Eg(BaMnSnS₄) = 1.9 eV. For erbium manganite (ErMnO₃), the band gap is 1.6 eV. How wide is the band gap in manganese disulphide (MnS₂)? It's around 2.0 eV. The accepted value for the band gap of Mn(SbO₂)₂ is about 2.65 eV. The accepted value for the band gap of MnSb₂S₄ is 1.0 eV. For Mn0.5Cd0.5S, the band gap is around 2.24 eV. Na₄MgGe₂Se₆ is a semiconductor with a band gap of 2.53 eV. HgMg₃ has no band gap: it is a metal. Consider magnesium selenide (MgSe), which has a band gap of 4.05 eV. For magnesium antimonide (Mg₃Sb₂), Eg = 0.82 eV.